CeAgSb2 is metallic, so its band gap is 0 eV. Mg3Sb1.2Bi0.8 is characterized by a band gap of 0.24 eV. Sb5O7I is characterized by a band gap of 3.3 eV. Silver orthothioantimonite is known to have a band gap of approximately 1.8 eV. Uranium antimonide has no band gap: it is a metal. Ca3AlSb3 and antimony selenide iodide (SbSeI) have band gaps of 0.65 and 1.7 eV, respectively. EuRu4Sb12 is a metallic conductor, and has no band gap. Going from PbSbO2Br to Cs3Sb0.48Bi1.52Cl9, the band gap rises from 2.67 eV to 2.88 eV.